The forbidden gap is 0 eV for Nb3Al, 0 eV for CePd5Al2, 1.16 eV for Al0.4Ga0.6Sb and 7.52 eV for BaAlBO3F2.